The valence and conduction bands of Sr3BiN are separated by 0.89 eV. Sr2SiS4 has a band gap of 4.35 eV. It takes around 4.68 eV to lift an electron across the band gap of Sr2Si5N8. SrCdGeS4's band gap is approximately 2.6 eV.